Laboratory data

## GaP (F-43m, elastic)
Lab-measured results
Debye temperature: 443.8 K